{"formula": "TaTe2 (C2/m, powder): Lowest Te content x in TaSe2-xTex at which the monoclinic distorted-1T structure of TaTe2 is found as a single phase (Se replacing up to 10% of the Te); with more Se a mixture of phases forms, until the undistorted trigonal 1T phase at x = 1.3", "source": "experimental", "value [Te atoms per formula unit]": 1.8}